Sr0.25Pb1.75GeSe4 has a 1.45 eV forbidden gap.

The forbidden gap in SrCdGeSe₄ amounts to around 1.9 eV.

The forbidden gap of Ba0.5Sr0.5Nb2O6 (3.4 eV) is narrower than that of K₂SrTa₂O₇ (3.8 eV).

SrSn0.8Al0.2O3 is a wide-gap material whose forbidden gap is about 4.0 eV.

The forbidden gap in SrBiClO₂ amounts to about 3.5 eV.